compound	value (measured) [at.%]
In2Au (Fm-3m, polycrystal): Solid solubility limit of Ga in fluorite-type AuIn2, where Ga replaces In: about this much Ga, as a percentage of all atoms, dissolves with the structure kept (average for alloys annealed at 280 °C)	9.5
Te (P3121, powder): Upper bound on the solubility of Sb in trigonal Te: the limit lies below this content, and excess Sb precipitates as Sb2Te3	0.5
Zr3Al2 (P42/mnm, polycrystal, 1073 K): Solid solubility of Ti in Zr3Al2 at 800 °C, with Ti replacing Zr: the highest Ti content measured in the phase, as a percentage of all atoms (the true limit may be higher)	14.4
Si2Mo (I4/mmm): Solid solubility limit of Cr in annealed tetragonal (C11b) MoSi2, approximate, along the MoSi2-CrSi2 section, where the second phase is hexagonal (C40) CrSi2	3
Ti3Al (P63/mmc, 1273 K): Solubility limit of W in Ti3Al at 1000 °C (at.% W), from the Ti-Al-W phase equilibria of Kainuma et al. (2000)	0.7
TaB (Cmcm, polycrystal): Approximate Zr content, in at.% of all atoms (x about 0.06 in Ta1-xZrxB), above which Zr substituting for Ta turns CrB-type TaB (Cmcm) into the high-temperature FeB-type structure (Pnma), in arc-melted alloys cooled from near the solidus	3
Al2Pt (Fm-3m): Solubility limit of Ti in Al2Pt at 1100 °C: the greatest Ti content of the phase in the Al–Ti–Pt isothermal section, about 13 at.% of all atoms (the site that Ti takes is not stated)	13
PtS (P42/mmc, 1173 K): Solubility limit of Ni substituting for Pt in Pd-free PtS (cooperite) equilibrated at 900 °C, as the maximum Ni content in atomic per cent (a phase-equilibrium limit, not a mixing enthalpy)	3.1